| Crystal | Eg (eV) |
|---|---|
| UAl₂Si₂ | 0 |
| ZrRhSi | 0 |
| Er₂Fe₃Si₅ | 0 |
| Cu2.06Zn1.02Ge0.57Si0.41Se4 | 1.54 |
| KEuSiS₄ | 1.72 |
| SmInO₃ | 4.12 |
| Sm₄GaSbS₉ | 2.23 |
| SmPt₂Si₂ | 0 |
| RbSmGeSe₄ | 2.2 |
| (K₃I)SmB₁₂(GaS₄)₃ | 2.35 |